Band gap
- Cu2BaSnSe3S: 1.55 eV
- Ba3In2O5Cu2S1.5Se0.5: 1.65 eV
- BaZr0.92Fe0.08O3: 3.2 eV
- BaTi(PO4)2: 3.8 eV
- Ba3In2O5Cu2S0.5Se1.5: 1.44 eV
- BaBrI: 5.58 eV
- Ba4Ga4SnSe12: 2.16 eV
- BaGa2SiS6: 3.75 eV
- BaHgGeSe4: 2.49 eV
- Ba3GeTeS4: 2.5 eV